For KGaSnS4, Eg = 2.1 eV. KAgCdS2 exhibits a band gap of around 1.92 eV. K2PdBr4 (Eg = 1.82 eV) is a semiconductor. The valence and conduction bands of KCl are separated by around 8.5 eV. Na0.35K0.65AsSe2 (Eg = 2.01 eV) is a semiconductor. Na2KSb (Eg = 1.0 eV) is a semiconductor. The accepted value for the band gap of K2CdSnS4 is about 2.2 eV. The accepted value for the band gap of K2Hg3Sn2S8 is around 2.4 eV. How wide is the band gap in KSb5S8? It's around 1.82 eV. KCu4S3 is a metal, with no band gap.